For Cu2Ga4Te7, the forbidden gap is 1.04 eV.

SnSe0.9Te0.1 possesses a forbidden gap of approximately 0.76 eV.

Consider Hg3In2Te6, which has a forbidden gap of 0.72 eV.

The forbidden gap of Cd0.9Be0.1Te is about 1.72 eV.

Take the forbidden gap of bismuth telluride iodide to be approximately 0.38 eV.

Cu0.2Ag0.8InTe2 is a semiconductor. Its forbidden gap is 0.93 eV.

The forbidden gap of Pd1.5Te2 is 0 eV, as it is metallic.

Cadmium(II) telluride (CdTe) is known to have a forbidden gap of 1.48 eV.

What is the forbidden gap of GST-225? It is about 0.5 eV.

It takes approximately 0.33 eV to lift an electron across the forbidden gap of PbTe0.5Se0.35S0.15.